Measured properties

According to lab measurements, TiFeO3 (R-3, give or take 0.3, at 5 K, by Mössbauer spectroscopy, for Fe) has a hyperfine field of 4.3 T.